Some typical values of the gap are 1.86 eV for Cu1.96Zn0.99Ge0.28Si0.74Se4, 2.47 eV for Na₂In₂GeSe₆, 0.25 eV for Ag₂GeTe₃ and 0.34 eV for Ru₂Ge₃ (high-temperature).